{"formula": "HoMn6Ge6 (P6/mmm)", "source": "measured", "unit cell": "a = 5.23 Å, c = 8.155 Å"}
{"formula": "DyInPd2 (Fm-3m)", "source": "measured", "unit cell": "a = 6.72 Å, 18.97 Å³ per atom"}
{"formula": "Ba2Ti2Fe2As4O (I4/mmm, 298 K)", "source": "measured", "unit cell": "a = 4.028 Å, c = 27.344 Å, 20.16 Å³ per atom"}
{"formula": "Ba3BiIr2O9 (C2/c)", "source": "measured", "unit cell": "15.04 Å³ per atom"}
{"formula": "LaOI (P4/nmm)", "source": "measured", "unit cell": "a = 4.144 Å, c = 9.126 Å"}
{"formula": "Pr2Mo2C3 (P21/c)", "source": "measured", "unit cell": "15.66 Å³ per atom"}
{"formula": "K4Au6S5 (P-62c)", "source": "measured", "unit cell": "a = 9.631 Å, c = 9.856 Å, 26.39 Å³ per atom"}
{"formula": "Gd0.94Eu0.06VO4 (I41/amd, nanostructure)", "source": "measured", "unit cell": "a = 7.2 Å, c = 6.37 Å"}
{"formula": "Cu0.2Zn0.8SeO3 (Pnma, 295 K)", "source": "measured", "unit cell": "a = 5.905 Å, b = 7.634 Å, c = 5.082 Å"}
{"formula": "CsAsF6 (R-3)", "source": "measured", "unit cell": "c = 8.05 Å"}
{"formula": "Hf(FeGe)6 (P6/mmm, powder)", "source": "measured", "unit cell": "a = 5.059 Å, c = 8.046 Å"}
{"formula": "Sr3P4O13 (P-1)", "source": "measured", "unit cell": "13.49 Å³ per atom"}
{"formula": "MgCu2 (Fd-3m)", "source": "measured", "unit cell": "a = 7.021 Å, 14.42 Å³ per atom"}
{"formula": "Nb3SnS6 (P6322)", "source": "measured", "unit cell": "a = 5.778 Å, c = 14.394 Å"}
{"formula": "Gd2Re3Si5 (P4/mnc)", "source": "measured", "unit cell": "a = 10.956 Å, c = 5.563 Å"}
{"formula": "CsAgBr2 (Cmcm)", "source": "measured", "unit cell": "a = 4.574 Å, b = 19.894 Å, c = 5.947 Å"}
{"formula": "NiBr2 (R-3m)", "source": "measured", "unit cell": "a = 3.708 Å, c = 18.3 Å, 24.21 Å³ per atom"}
{"formula": "PdTe0.39Sb0.61 (P63/mmc)", "source": "measured", "unit cell": "a = 4.11 Å, c = 5.614 Å"}
{"formula": "In1.8W0.2O3 (Ia-3, film)", "source": "measured", "unit cell": "a = 10.19 Å"}
{"formula": "P (P-1)", "source": "measured", "unit cell": "a = 5.479 Å, b = 10.786 Å, c = 10.962 Å"}
{"formula": "CuAs2S4O8F12 (P21/c)", "source": "measured", "unit cell": "15.56 Å³ per atom"}
{"formula": "KLiH4S2N2O6 (P21)", "source": "measured", "unit cell": "11.78 Å³ per atom"}
{"formula": "Gd0.99Bi0.01VO4 (I41/amd)", "source": "measured", "unit cell": "a = 7.212 Å, c = 6.348 Å"}
{"formula": "Gd3GaFeS7 (P63, 293 K)", "source": "measured", "unit cell": "a = 9.693 Å, c = 6.128 Å, 20.78 Å³ per atom"}